| formula | static permittivity, lab-measured |
|---|---|
| GaS (P63/mmc) | 8.63 |